BaLa4Ti4O15 possesses a band gap of 3.85 eV. Sr2Co(BO3)2 is a wide-gap material. Its band gap is about 3.5 eV. Cu2WO4 has a 1.97 eV band gap. $E_g$(ScV0.1P0.9O4) = 4.24 eV.